Reported measurements

| formula | Néel temperature [K], experimental |
|---|---|
| Mn5O8 (C2/m, roughly) | 136 |
| Er(FeGe)2 (I4/mmm, of the Er moments, by magnetisation and heat capacity, on a single crystal, for Er) | 2.5 |
| BaLa2MnS5 (I4/mcm, by magnetic susceptibility and specific heat, on a polycrystal) | 58 |
| LuMnO3 (P63cm, by magnetic susceptibility, on a polycrystal) | 90 |
| HoCdCu4 (F-43m) | 7 |
| DyFeO3 (Pnma, roughly, of the Fe moments, for Fe) | 645 |
| NpP (Fm-3m, by neutron diffraction and other methods, on a polycrystal) | 130 |
| Nd3TiSb5 (P63/mcm, of the Nd moments, by magnetisation and neutron diffraction, on a powder, for Nd) | 5.2 |
| CFe2Si2Tm2 (C2/m, give or take 0.3, of the Tm moments, on a polycrystal, for Tm) | 2.6 |
| NbMnP (Pnma) | 233 |
| Er2Ti2O7 (Fd-3m, from the specific heat's peak, on a single crystal) | 1.2 |
| EuTe (Fm-3m, by ultrasonic attenuation, on a single crystal) | 9.6 |
| VFeMoO7 (P-1) | 11 |
| CeGePd (Pnma) | 3.4 |
| ErPd2Si2 (I4/mmm, roughly, by neutron diffraction, on a single crystal) | 4.2 |
| MnSe (Fm-3m, roughly, in a sample partly turned to the NiAs type, by neutron diffraction) | 130 |
| TbGe2Pt (Immm, where only one of two Tb sublattices orders, by magnetic and neutron diffraction measurements) | 24 |
| HoGa2 (P6/mmm, by specific heat and neutron diffraction) | 7.6 |
| KCrO2 (R-3m, by muon-spin relaxation) | 23 |
| EuAgAs (P63/mmc, roughly, by heat capacity, on a single crystal) | 12 |
| Sr2MnWO6 (P21/c, by magnetisation measurements, on a polycrystal) | 13 |
| Mn3Ge (P63/mmc, roughly, with the composition Mn₃.₀₄Ge₀.₉₆, by SQUID magnetometry, on a single crystal) | 372 |
| TbFe3(BO3)4 (P3121, roughly, of the Fe moments, by specific heat and magnetisation, on a single crystal, for Fe) | 40 |
| ErRhSi (Pnma, roughly, by magnetic measurements) | 8.5 |